Reported measurements

When LaFePO (P4/nmm, tetragonal ZrCuSiAs-type) is measured, the unit cell is c = 8.51 Å.

Researchers measured CuH8C5BrNO2F2 (P21/m, 89 K) and found that its unit cell is 10.8 Å³ per atom.

When V2H (C2/m, powder, 300 K) is measured, the unit cell is a = 4.46 Å, b = 3 Å, c = 4.48 Å.

Researchers measured ZrP2O7 (Pbca) and found that its unit cell is a = 8.24 Å, b = 8.24 Å, c = 8.24 Å, 14.0 Å³ per atom.

Researchers measured La3MnGaS7 (P63) and found that its unit cell is a = 10.21 Å, c = 6.02 Å, 22.7 Å³ per atom.

When CsFeCrF6 (Fd-3m) is measured, the unit cell is a = 10.39 Å.

Researchers measured Ca6GaN5 (P63/mcm) and found that its unit cell is a = 6.28 Å, c = 12.2 Å.

Researchers measured GdCuZnAs2 (P-3m1) and found that its unit cell is a = 4.12 Å, c = 6.73 Å.

Researchers measured LiCNO (R-3m) and found that its unit cell is c = 14.27 Å.

Researchers measured K3Ge4Au (Pmmn) and found that its unit cell is a = 6.66 Å, b = 11.91 Å, c = 6.08 Å.

Researchers measured C6H2O2NCl3 (P-1, 293 K) and found that its unit cell is 14.8 Å³ per atom.

Researchers measured Ca2CoSi2O7 (P-421m) and found that its unit cell is a = 7.83 Å, c = 5.01 Å, 12.8 Å³ per atom.

When CsGa3 (I-4m2) is measured, the unit cell is a = 6.39 Å.

When LaHO (P4/nmm, powder) is measured, the unit cell is a = 8.08 Å, c = 5.73 Å.

Researchers measured VN (Fm-3m, powder) and found that its unit cell is a = 4.14 Å.

When YbH6C6SNO8 (P21/c, 293 K) is measured, the unit cell is 11.0 Å³ per atom.

When CuAu (Imma) is measured, the unit cell is a = 3.68 Å, b = 3.96 Å, c = 39.72 Å, 14.4 Å³ per atom.

Researchers measured ZrInPd2 (Fm-3m, polycrystal, 295 K) and found that its unit cell is a = 6.57 Å.

Researchers measured NaErPO4F (C2/m) and found that its unit cell is 12.0 Å³ per atom.

When Fe3.02Ni1.00Co0.06P1.92 (Pnma) is measured, the unit cell is a = 5.75 Å, b = 3.55 Å, c = 6.66 Å.

Researchers measured KTe3O6F (R-3) and found that its unit cell is a = 9.49 Å, c = 13.77 Å, 16.3 Å³ per atom.

Researchers measured KRb2InF6 (P21/c, 143 K) and found that its unit cell is 18.6 Å³ per atom.

Researchers measured Fe2.19Ti0.81O4 (Fd-3m) and found that its unit cell is a = 8.51 Å.

Researchers measured TiH16C4N2Cl6 (Pnnm) and found that its unit cell is a = 7.22 Å, b = 14.28 Å, c = 7.03 Å, 12.5 Å³ per atom.

When NpBr3 (P63/m) is measured, the unit cell is a = 7.92 Å, c = 4.38 Å, 29.7 Å³ per atom.

When C6H5Br (P-1, 173 K) is measured, the unit cell is 11.2 Å³ per atom.

Researchers measured SrB2F8 (Pbca, 296 K) and found that its unit cell is a = 9.26 Å, b = 13.89 Å, c = 9.6 Å, 14.0 Å³ per atom.

Researchers measured GdFe3(BO3)4 (R32, trigonal huntite type, hexagonal setting, 293 K) and found that its unit cell is a = 9.52 Å, c = 7.54 Å.

When Cr2O3 (R-3c) is measured, the unit cell is a = 4.94 Å, c = 13.58 Å, 9.6 Å³ per atom.

Researchers measured Na8Cu5O10 (Cm, powder, monoclinic, commensurate charge-ordered chains, 300 K) and found that its unit cell is a = 8.23 Å, b = 13.93 Å, c = 5.71 Å.

When YGa2Ni3 (P6/mmm) is measured, the unit cell is a = 8.7 Å, c = 4.12 Å, 15.0 Å³ per atom.

When P3H30N7O12 (P21, 293 K) is measured, the unit cell is 8.7 Å³ per atom.